TlInTe2 is a semiconductor whose bandgap is 0.86 eV. For CuTe2I, the bandgap is 1.2 eV. Take the bandgap of SbSeI to be around 1.7 eV. Take the bandgap of La3Ge2S8I to be 3.1 eV. SbI3(S8)3 has a 2.52 eV bandgap. Cs2SnI5.28Cl0.72 is characterized by a bandgap of 1.38 eV. Tl2TeI6 is known to have a bandgap of approximately 1.47 eV. SnI2(O3F)2 (E_g = 4.08 eV) is a wide-gap material. It takes 3.5 eV to lift an electron across the bandgap of CdI2. NbI5 is a semiconductor with a bandgap of about 1.0 eV.